CeSbSe2O is a semiconductor with a band gap of around 0.6 eV.

The band gap is 2.2 eV in LaSeF (P4/nmm), against 0.08 eV in titanium diselenide (TiSe2).

RhSe3 is characterized by a band gap of approximately 0.7 eV.